In₂Se₃ (R3m) is a semiconductor. Its band gap is approximately 1.35 eV.

The valence and conduction bands of tetraindium tritelluride (In₄Te₃) are separated by about 0.48 eV.

BaCu₃InS₄'s band gap is 2.02 eV.

The conduction band of LiBa₂InS₄ lies around 3.05 eV above its valence band.